RbIO3 has a gap of approximately 4.0 eV.

Ba3Sc2Cu2Se2O5 is a wide-gap material with a gap of 3.09 eV.

For ThSO, Eg = 2.22 eV.

NaAl11O17 possesses a gap of approximately 6.0 eV.

Consider ZnRh2O4, which has a gap of about 2.2 eV.

Mg(SbO3)2 is characterized by a gap of 4.05 eV.